Table 3. Forbidden gap of some solids
Material	Eg (eV)
Zn2InGaO5	3.23
Cu1.95Zn1.00Ge0.37Si0.64Se4	1.78
Zn2NBr	3.28
SmZnAsO	1.9
Zn0.59Be0.41Se	3.64
BaZnBO3F	5.56